Some typical values of the band gap are 0 eV for UAl2, 2.75 eV for Li3AlP2, 0 eV for Zr3Al3C5, 0 eV for YbAl3, 1.16 eV for Al0.4Ga0.6Sb and 1.6 eV for AlSb.